Band gap
- rubidium germanium chloride: 3.9 eV
- bismuth telluride chloride (BiTeCl): 0.7 eV
- nickel(II) chloride (NiCl₂): 4.7 eV
- CuHgSCl: 1.52 eV